Experimental results

composition	magnetic order (experimental)
Co3TeO6 (C2/c, at low temperature)	antiferromagnetic
O (C2/m)	antiferromagnetic
TbTiGe (I4/mmm, of the Tb moments, by neutron diffraction, on a powder, for Tb)	ferromagnetic
FeSb2 (Pnnm, down to 2 K, by SQUID magnetometry, on a single crystal)	none
SmOs4Sb12 (Im-3, of the Sm moments, with a moment far below a free Sm³⁺ ion's, for Sm)	ferromagnetic
AgO (P21/c, diamagnetic)	none
Nd (P63/mmc, at low temperature)	antiferromagnetic
PrGa (Cmcm, at 4.5 K, by neutron diffraction, on a polycrystal)	ferromagnetic
SrCr2O4 (Pmmn, powder, orthorhombic distorted triangular-lattice alpha phase)	antiferromagnetic
Ca2CuO2Cl2 (I4/mmm, tetragonal K2NiF4-type)	antiferromagnetic
CuWO4 (P-1, at low temperature)	antiferromagnetic
YCo5 (P6/mmm, powder, CaCu5-type hexagonal)	ferromagnetic
GdP (Fm-3m, type II, with spins alternating along [111], at low temperature)	antiferromagnetic
FePt (P4/mmm)	ferromagnetic
CeNi5 (P6/mmm)	none
CeInPd2 (P63/mmc, at low temperature)	antiferromagnetic
Ag2Ge2Nd (I4/mmm, at 1.75 K, from isothermal magnetisation, on a single crystal)	antiferromagnetic
EuIn4Ir (Cmcm, down to 2 K, by magnetic susceptibility, on single crystals)	antiferromagnetic
CeMgSn (Pnma, powder, TiNiSi-type orthorhombic)	antiferromagnetic
CaCu3Ge4O12 (Im-3, at 5 K, by magnetisation measurements, on a polycrystal)	ferromagnetic
CaCuO2 (P4/mmm)	antiferromagnetic
HoVO3 (Pnma, of the V moments, in a G-type pattern, by neutron diffraction, on a powder, at low temperature, for V)	antiferromagnetic
NaOsO3 (Pnma, orthorhombic perovskite)	antiferromagnetic
Sm0.5La0.5Fe3(BO3)4 (R32, trigonal R32 borate)	antiferromagnetic
GdAg2Si2 (I4/mmm, at 4.5 K, from the magnetisation curve, on a polycrystal)	antiferromagnetic
NdZn (Pm-3m, at 4.2 K, by neutron diffraction)	antiferromagnetic
NaMnAs (P4/nmm, powder, tetragonal Cu2Sb-type)	antiferromagnetic
TmNi2B2C (I4/mmm, of the Tm moments, a spin-density wave with k = (0.093, 0.093, 0), by neutron diffraction, on a polycrystal, at low temperature, for Tm)	antiferromagnetic
YbMg2Cu9 (P63/mmc, with divalent Yb that has no moment, down to 2 K, by magnetisation and resistivity, on a single crystal)	none
GdCuAs2 (P4/nmm, of the Gd moments, with k = (1/3, 0, 1/2), by resonant x-ray scattering, on a single crystal, at low temperature, for Gd)	antiferromagnetic
TbPdAl (P-62m, by neutron diffraction, at low temperature)	antiferromagnetic
Sr2CoO2Cu2S2 (I4/mmm, of the Co moments, by neutron diffraction, on a powder, at low temperature, for Co)	antiferromagnetic